Some typical values of the band gap are 3.66 eV for Lu0.5Tm0.5VO4, 0 eV for Tm, 3.29 eV for TmCrO3 and 0 eV for B4Ir4Tm.